Another example is TiSe₂, with a bandgap of about 0.08 eV.

The conduction band of Pb0.97Sn0.03Se lies 0.24 eV above its valence band.

What is the bandgap of Ga0.2In1.8Se3? It is around 1.98 eV.

BaIn₂Se₄ is a semiconductor with a bandgap of 2.62 eV.

For RbNi₂Se₂, the bandgap is zero.

Pd₁₇Se₁₅ is a metal ($E_g$ = 0 eV).